Al0.66In1.34Se3 has a bandgap of 2.2 eV.

Aluminium selenide (Al2Se3) possesses a bandgap of 3.1 eV.

Copper(I) tetrabromoaluminate (CuAlBr4) is a wide-gap material whose bandgap is 4.39 eV.

The bandgap of gadolinium orthoaluminate (GdAlO3) is 7.08 eV.

Aluminium sulfide has a wider bandgap (4.1 eV) than Al0.4Ga0.6Sb (1.16 eV).

V3Al has a bandgap of 0 eV. It is a metal.

The bandgap of Zr2Al is 0 eV, as it is metallic.

What is the bandgap of AlLa? It has none, as it is a metal.

Au2Al has no bandgap: it is a metal.